Sr2Nb2O7 is a wide-gap material. Its band gap is 3.9 eV. Another example is Sr3Al2O6, with a band gap of around 6.3 eV. SrOs4Sb12 is a metal ($E_g$ = 0 eV). For Li2SrMn2N2, the band gap is zero. SrPt2Sb2 is a metal, with no band gap. For SrCd2P2, $E_g$ = 1.29 eV. SrGa2Te4 has a 0.93 eV band gap. Another example is Sr0.95Ti0.995Cu0.005O3, with a band gap of 3.3 eV. SrOs4As12 is metallic, so its band gap is 0 eV. The band gap of SrLa2Ti3O10 is around 3.14 eV.